K7TaAs4 is a semiconductor whose band gap is approximately 1.8 eV.

TaTe4 is metallic, so its band gap is 0 eV.

TaFe2 has no band gap: it is a metal.

Ta2Al has a band gap of 0 eV. It is a metal.

It takes 4.81 eV to lift an electron across the band gap of Sr4Ta2O9.

With a band gap of about 7.0 eV, Sr2MgSi2O7 is an insulator.

SrCo2Al9 is a metallic conductor, and has no band gap.

What is the band gap of SrIBr? It is 5.7 eV.

Ba0.35Sr0.65Si2 is a semiconductor whose band gap is about 1.15 eV.

The accepted value for the band gap of SrTa2O6 (orthorhombic) is approximately 4.4 eV.